Table 6. Band-gap energy of some solids
Material	$E_g$ (eV)
Ge30P16Te8	0.62
Cd2P3I	1.74
LaZnPO	1.5
YFe4P12	0